Going from PbGeS₃ to Pb₂MoO₅, the band gap rises from 2.57 eV to 4.25 eV.

LaPb₃ is a metal (Eg = 0 eV).

Another example is Pb₅Sb₄S₁₁, with a band gap of around 1.32 eV.

Take the band gap of CuSbPbS1.5Se1.5 to be 1.06 eV.

What is the band gap of Au₂Pb? It has none, as it is a metal.